GaTe0.6Se0.4 has a 1.78 eV energy gap.

It takes 0.84 eV to lift an electron across the energy gap of KBiSe2 (alloy).